Consider GaSe, which has a band gap of approximately 2.05 eV.

Ga1.4In0.6O3 exhibits a band gap of about 3.98 eV.